The gap is 1.4 eV for zinc indium telluride, 1.45 eV for ThTeO, 1.5 eV for cesium hexaiodotellurate(IV), 0 eV for Nb₃Te, 2.63 eV for Hg₃Te₂Cl₂ and 2.6 eV for Pr₂TeO₂.